Measured properties

Measurements on C10H9 (P21/c, 293 K) yield a unit cell of 9.66 Å³ per atom. Measurements on BaAl2Si2 (Pnma, 10 K) yield a unit cell of a = 10.074 Å, b = 4.226 Å, c = 10.865 Å, 23.12 Å³ per atom. By experiment, one obtains for Y0.995Eu0.005OCl (P4/nmm, 300 K) a unit cell of a = 3.9 Å. By experiment, one obtains for H7C3N3O5 (C2/c, 100 K) a unit cell of 8.88 Å³ per atom.